Table 1. Band gap of some solids
Material	Eg (eV)
InSbSe3	1.1
Zn0.33Cd0.67Se	1.99
Cs2ZnSn3Se8	2.12
Bi2Te2.1Se0.9	0.33